What is the gap of NdO? It has none, as it is a metal.

The gap of Ag2SO3 is 3.31 eV.

ZnFe2O4 is a semiconductor. Its gap is around 1.9 eV.

TbV2BiO8 is known to have a gap of about 2.62 eV.

BaTi2O5 has a gap of around 3.4 eV.

Take the gap of Fe10Ti10O35 to be about 2.5 eV.